With a forbidden gap of 3.28 eV, Ag2ZnSiS4 is a wide-gap material.

LaZn3P3 (Eg = 0.4 eV) is a narrow-gap material.

Zn(IO3)2 exhibits a forbidden gap of approximately 3.9 eV.

The forbidden gap in Zn0.92Cd0.08Se amounts to 2.61 eV.